K4GeSe4
Energy gap: 2.46 eV

K2ZnS2
Energy gap: 3.9 eV

KC6
Energy gap: 0 eV

KSrPS4
Energy gap: 3.92 eV

KZn2BO3Br2
Energy gap: 5.93 eV

KYbSiS4
Energy gap: 2.34 eV